The conduction band of HfS0.4Se1.6 lies about 1.35 eV above its valence band. Ba₃Sc₂Cu₂S₂O₅ is a wide-gap material with a band gap of 3.27 eV.